Energy gap
- Sr(RuO3)2: 0.4 eV
- LaNiPO: 0 eV
- CsPbCO3F: 4.15 eV
- LaTa3O9: 3.87 eV
- CsLi0.2W1.8O6: 3.5 eV
- HgSO4: 4.13 eV
- YFeO3: 2.6 eV
- YTiO3: 1.0 eV
- Na2SnO3: 4.2 eV
- SmZnAsO: 1.9 eV